InGaS₃ has a 2.73 eV band gap. CaAuIn₂ has no band gap: it is a metal. Another example is Hg₃In₂Te₆, with a band gap of approximately 0.72 eV. Thallium indium sulfide (TlInS₂) has a band gap of about 2.2 eV. With a band gap of 2.36 eV, Cs₂InAgBr₆ is a semiconductor. Indium antimonide (InSb) possesses a band gap of approximately 0.17 eV. Diindium trisulfide and InSbMoO₆ have band gaps of 2.0 and 2.9 eV, respectively. How wide is the band gap in La₄InSbS₉? It's approximately 2.07 eV. The band gap of Ga0.6In0.4As is approximately 0.9 eV.